lutetium pyrosilicate (Lu2Si2O7)
Band gap: 7.15 eV

cadmium titanium oxide (CdTiO3)
Band gap: 2.8 eV

lithium cobalt(II) phosphate
Band gap: 4.6 eV

Sr2CaWO6
Band gap: 3.6 eV

Ho4O4Se3
Band gap: 1.34 eV

Bi4O7
Band gap: 1.82 eV

Ba2SrSc2Cu2S2O5
Band gap: 3.12 eV

Ca3Cu2O4Cl2
Band gap: 1.4 eV

Pb2V3Se5O18
Band gap: 3.14 eV

ZnBi12O20
Band gap: 2.69 eV